{"formula": "GdTiGe (I4/mmm, of the Gd moments, by magnetic susceptibility, for Gd)", "source": "experimental", "magnetic order": "ferromagnetic"}
{"formula": "Ho2Sn2O7 (Fd-3m, a spin ice)", "source": "experimental", "magnetic order": "none"}